Bi0.5Na0.5TiO3 (Eg = 3.3 eV) is a wide-gap material. The gap of Sr2Ti0.6Mn0.4O4 is 1.8 eV. Rh3Th7 is a metal, with no gap. The valence and conduction bands of ThSO are separated by about 2.22 eV. Ge12Pt4Th is a metal, with no gap. Ru2Th has a gap of 0 eV. It is a metal.